Measured properties

## C4H10N2O4 (P212121, 298.15 K)
Measured results
standard entropy: 210 J/(mol K)

## BaMoO4 (I41/a, powder, scheelite, tetragonal, 298 K)
Measured results
standard entropy: 160 J/(mol K)

## PtS (P42/mmc, 298.15 K)
Measured results
standard entropy: 55 J/(mol K)

## K2MoO4 (C2/m, 298.15 K)
Measured results
standard entropy: 199 J/(mol K)

## I2 (Cmce, 298.15 K)
Measured results
standard entropy: 116 J/(mol K)

## LiBH4 (Pnma, 298.15 K)
Measured results
standard entropy: 76 J/(mol K)

## Fe3Al2Si3O12 (Ia-3d, 298.15 K)
Measured results
standard entropy: 343 J/(mol K)

## Ag2SO4 (Fddd, 298.15 K)
Measured results
standard entropy: 200 J/(mol K)

## FeCl3 (R-3, powder, 298.15 K)
Measured results
standard entropy: 148 J/(mol K)

## Li2CO3 (C2/c, 298.15 K)
Measured results
standard entropy: 90 J/(mol K)

## Mn (I-43m, 298.15 K)
Measured results
standard entropy: 32 J/(mol K)

## Pu (P21/m, polycrystal, 300 K)
Measured results
standard entropy: 57 J/(mol K)